Cu₃AsS₄ is a semiconductor whose band gap is 1.24 eV. With a band gap of 0.62 eV, Ga0.917In0.083As0.079Sb0.921 is a semiconductor.